Reported measurements

Researchers measured YbMn2Sb2 (P-3m1) and found that its unit cell is a = 4.522 Å, c = 7.439 Å, 26.35 Å³ per atom.

When YNi4.5Ga0.5 (P6/mmm) is measured, the unit cell is a = 4.907 Å, c = 4.012 Å.

When Ni3B7IO13 (F-43c) is measured, the unit cell is a = 12.044 Å, 9.10 Å³ per atom.

Researchers measured HgH6C6N2Cl2O (P-1, 173 K) and found that its unit cell is 12.35 Å³ per atom.

When K4H10PbC2Se4N2O (P-1, 100 K) is measured, the unit cell is 16.93 Å³ per atom.

Researchers measured Fe6Sn2C23O23 (P-1) and found that its unit cell is 16.02 Å³ per atom.

Researchers measured CsAgUSe3 (Cmcm, 153 K) and found that its unit cell is c = 10.844 Å.

When Eu3B2Pt7 (R-3m, 293 K) is measured, the unit cell is a = 5.548 Å, c = 22.896 Å, 16.95 Å³ per atom.

Researchers measured Ag2SbH9C2S3N2 (Pc, 293 K) and found that its unit cell is 12.54 Å³ per atom.

When Cu3H12C6Br2N3 (P21/c, 140 K) is measured, the unit cell is 12.40 Å³ per atom.

When Na4Al3Si3BrO12 (P-43n, 293 K) is measured, the unit cell is a = 8.93 Å, 15.48 Å³ per atom.

When LaBi2IO4 (P4/mmm) is measured, the unit cell is a = 4.001 Å, c = 9.656 Å, 19.32 Å³ per atom.

When NbFeF6 (P-1) is measured, the unit cell is 14.43 Å³ per atom.

Researchers measured Na2Mg(CO3)2 (R-3) and found that its unit cell is a = 4.939 Å, c = 16.382 Å.

When Ca3SiCl2O4 (P21/c) is measured, the unit cell is 17.48 Å³ per atom.

When VAg2P2O8 (P21/c, 25 K) is measured, the unit cell is 12.59 Å³ per atom.